Table 1. Band gap of some solids
Material	$E_g$ (eV)
CuCrO2	3.2
Rb2CuCl2Br2	1.88
SrCu2As2	0
Cu2PbSiS4	1.69
BaCu3GaS4	2.2
Cu2CdGeS4	2.05